GaPO4
Band gap: 7.1 eV

Cu2V2O7
Band gap: 2.2 eV

Hg(CNO)2
Band gap: 4.4 eV

Lu2SiO5
Band gap: 6.6 eV